Values from experiment

MnCo2Si (Fm-3m, polycrystal): Ferromagnetic Curie temperature with 10% of the Co replaced by Ir (Co1.8Ir0.2MnSi), against 1008 K undoped by measurement -> value 943 K